Values from experiment

According to lab measurements, C10H8N (C2/c, 100 K) has a unit cell of 9.29 Å³ per atom.

In the laboratory, Fe2C15I2N8O (P21, 300 K) shows a unit cell of 19.25 Å³ per atom.

According to lab measurements, Lu(SiIr)2 (I4/mmm) has a unit cell of a = 4.031 Å, c = 9.807 Å.

In the laboratory, IrTe2 (P-3m1, 300 K) shows a unit cell of a = 3.94 Å, c = 5.406 Å.